Laboratory data

- In (I4/mmm, powder, 78 K): Basal edge a of the face-centred tetragonal cell (√2 times the I4/mmm a) of indium with 2 at.% Bi at 78 K; c/a rises with Bi content (1.09283 here): value (experimental) 4.553 Å
- InP (F-43m, 295 K): Er-P nearest-neighbour bond length around dilute Er substituting on the In site of InP (fourfold coordinated, fitted coordination number 3.9), at room temperature; uncertainty 0.02 Å: value (experimental) 2.67 Å